PrNi₅ is metallic, so its forbidden gap is 0 eV. For PrV₂Al₂₀, the forbidden gap is zero. Polonium is a metal, with no forbidden gap. The forbidden gap of Ta₃Pd₃Te₁₄ is 0 eV, as it is metallic. BiPd is a metal (E_g = 0 eV). Li₂Pd₃B is a metallic conductor, and has no forbidden gap. For Te₂Pd, the forbidden gap is zero. Pb₂Pd(SeO₃)₂Cl₂ has a forbidden gap of approximately 1.96 eV. EuPdIn is a metal (E_g = 0 eV). UPdIn is a metal, with no forbidden gap.